What is the bandgap of RbC₈? It has none, as it is a metal.

V₆C₅ is a metal ($E_g$ = 0 eV).

LaPd₂B₂C has no bandgap: it is a metal.

The bandgap in EuC₄O₄ amounts to 2.64 eV.

The bandgap in C₁₄H₁₀ amounts to about 3.9 eV.

Take the bandgap of C₁₆H₂₄Br₂Cl₂CuN₂ to be 2.09 eV.

The bandgap in C₁₈H₄₂Bi₂I₉N₃ amounts to 2.02 eV.

HoNi₂B₂C is a metal ($E_g$ = 0 eV).

CeC₂ has a bandgap of 0 eV. It is a metal.

CuSCN is characterized by a bandgap of approximately 3.5 eV.